Cd0.9Be0.1Te has a 1.72 eV band gap.

What is the band gap of Cd0.89Mn0.11Te? It is around 1.75 eV.

Going from GeSbBiTe₄ to Ga2Se0.3Te2.7, the band gap rises from 0.2 eV to 1.15 eV.

CuTeI is a semiconductor with a band gap of 1.4 eV.

The valence and conduction bands of KMnCuTe₂ are separated by 0.95 eV.

Ge(BiTe₂)₂ possesses a band gap of 0.2 eV.

Pt₃Te₄ has no band gap: it is a metal.

Another example is magnesium telluride, with a band gap of about 3.5 eV.

Another example is zinc telluride (ZnTe), with a band gap of approximately 2.26 eV.